Table 6. Band gap of some solids
Material	E_g (eV)
CsCdDySe3	2.57
CsPbBr0.6Cl2.4	2.79
Cs2SnCl5.6Br0.4	3.87
YCuTe2	0.6
CuBi(WO4)2	1.8
CuIn5Te8	0.94
CuPb13Sb7S24	1.44
CuAgZnSnS4	1.4
Ti0.99Cu0.01O2	3.08
CuGa3S5	2.4